Another example is Sr3SiO, with a band gap of 0.84 eV. Y5Si3 has a band gap of 0 eV. It is a metal. The accepted value for the band gap of CrSi2 is around 0.35 eV. PrPt3Si is a metal, with no band gap.